Reported measurements

As measured, BaTe (Fm-3m) is found to have a unit cell of a = 6.82 Å, 39.65 Å³ per atom.
LaNi2 (Fd-3m) was studied experimentally, and its unit cell equals a = 7.312 Å, 16.29 Å³ per atom.
Ca9Cd4.06Bi9 (Pbam, 120 K) was studied experimentally, and its unit cell equals a = 12.708 Å, b = 22.499 Å.
As measured, Sr2SiO4 (P21/c, powder, 298 K) is found to have a unit cell of a = 5.661 Å, b = 7.081 Å.
WS2 (P63/mmc) was studied experimentally, and its unit cell equals a = 3.153 Å, c = 12.323 Å, 17.68 Å³ per atom.
As measured, N2H10CoC6O8 (C2/c, 100 K) is found to have a unit cell of 9.51 Å³ per atom.
As measured, Fe12PbO19 (P63/mmc) is found to have a unit cell of a = 5.78 Å, c = 23.09 Å, 10.44 Å³ per atom.
As measured, C12H18NiO4 (P-1, 293 K) is found to have a unit cell of 9.21 Å³ per atom.
As measured, VBr2 (P-3m1) is found to have a unit cell of c = 6.18 Å.
As measured, C16H8Cl2N2O2 (P21/c, 100 K) is found to have a unit cell of b = 4.537 Å.
As measured, ZnP2O6 (Cc, 293 K) is found to have a unit cell of 13.17 Å³ per atom.
C6H6ClN2O4 (P-1, 300 K) was studied experimentally, and its unit cell equals 10.60 Å³ per atom.
As measured, Sb2Te3 (R-3m, 302 K) is found to have a unit cell of a = 4.264 Å, c = 30.458 Å, 31.97 Å³ per atom.
As measured, NaZn13 (Fm-3c) is found to have a unit cell of a = 12.284 Å, 16.55 Å³ per atom.
As measured, La2MnCoO6 (P21/c, polycrystal) is found to have a unit cell of a = 5.522 Å, b = 5.486 Å.
K5As2Au (P63/mmc) was studied experimentally, and its unit cell equals a = 5.73 Å, c = 19.216 Å, 34.15 Å³ per atom.
As measured, Rb2WO4 (C2/m, powder, 290 K) is found to have a unit cell of a = 12.834 Å, b = 6.283 Å, c = 7.851 Å.
As measured, BaZnF4 (Cmc21, 10 K) is found to have a unit cell of a = 4.191 Å, b = 14.513 Å, c = 5.836 Å, 14.79 Å³ per atom.
As measured, Hf5CuSn3 (P63/mcm, powder) is found to have a unit cell of c = 5.815 Å.
As measured, CoCr1.9Zr0.1O4 (Fd-3m, doped, cubic spinel) is found to have a unit cell of a = 8.318 Å.
As measured, ZnCr2S4 (I41/amd, powder, tetragonally distorted spinel, 9 K) is found to have a unit cell of a = 7.061 Å, c = 9.971 Å.
As measured, BH3C3O2F (P-1, 100 K) is found to have a unit cell of 9.34 Å³ per atom.
NdSBr (P21/c) was studied experimentally, and its unit cell equals 27.81 Å³ per atom.
PbO2 (P42/mnm) was studied experimentally, and its unit cell equals a = 4.957 Å, c = 3.387 Å, 13.87 Å³ per atom.
CeInCuAg (Fm-3m) was studied experimentally, and its unit cell equals a = 6.967 Å.
YbMnO3 (P63cm, powder, hexagonal, 300 K) was studied experimentally, and its unit cell equals a = 6.063 Å, c = 11.353 Å.
FeCO3 (R-3c) was studied experimentally, and its unit cell equals a = 4.687 Å, c = 15.383 Å, 9.75 Å³ per atom.
H11C6NO2 (P21/c, 150 K) was studied experimentally, and its unit cell equals 8.05 Å³ per atom.
As measured, BaTiSi3O9 (P-6c2) is found to have a unit cell of a = 6.6 Å, c = 9.71 Å, 13.08 Å³ per atom.
As measured, C17H22B10 (P-1, 293 K) is found to have a unit cell of a = 6.971 Å, b = 11.76 Å, c = 12.98 Å.
Pb2CoWO6 (C2/m, powder, 250 K) was studied experimentally, and its unit cell equals b = 5.678 Å.
As measured, FeNiPO5 (Pnma) is found to have a unit cell of a = 7.188 Å, b = 6.392 Å, c = 7.485 Å, 10.75 Å³ per atom.